Aluminium nitride (AlN) is an insulator whose band gap is around 6.2 eV.

Nickel monoaluminide is a metallic conductor, and has no band gap.

Consider copper aluminium diselenide, which has a band gap of 2.67 eV.

Eg(aluminium sulfide (Al2S3)) = 4.1 eV.

Eg(aluminium orthophosphate (AlPO4)) = 8.1 eV.

Cu9Al4 is a metallic conductor, and has no band gap.

Al2Ru has a 0.3 eV band gap.

It takes approximately 7.0 eV to lift an electron across the band gap of dodecacalcium hepta-aluminate.

Nickel trialuminide (NiAl3) is a metallic conductor, and has no band gap.

The band gap of LuAG (Lu3Al5O12) is 7.0 eV.